Ba3Lu4O9 is an insulator with a band gap of approximately 5.64 eV. For Ba3(VO4)2, the band gap is 3.8 eV. BaGa2GeSe6 is known to have a band gap of about 2.22 eV. Ba3Sc0.5In1.5O5Cu2S2 is characterized by a band gap of 2.09 eV.